What is the band gap of Fe3Sc2Si5? It has none, as it is a metal. Take the band gap of Ru2Si3 (orthorhombic) to be 1.08 eV. Another example is Ca2Si, with a band gap of 0.9 eV. For CdSiO3, $E_g$ = 5.1 eV. Pr5Si3 has no band gap: it is a metal. SmPt3Si is metallic, so its band gap is 0 eV. For Cu1.93Zn0.98Si1.03Se4, $E_g$ = 2.22 eV. Si3N4 is known to have a band gap of 5.05 eV. For Cu2BaSiSe4, $E_g$ = 2.62 eV. Ce3Cl(SiS4)2 possesses a band gap of 2.77 eV.